| Compound | Forbidden gap (eV) |
|---|---|
| CsNdTa2O7 | 4.4 |
| Bi2InTaO7 | 2.81 |
| CsTaWO6 | 3.5 |
| TaFeSb | 0.53 |
| Ta2PdSe6 | 0 |
| Sr4Ta2O9 | 4.81 |